Band-gap energy
- BaAlBO3F2: 7.52 eV
- YbB6: 0.3 eV
- FeB4: 0 eV
- YMoB4: 0.28 eV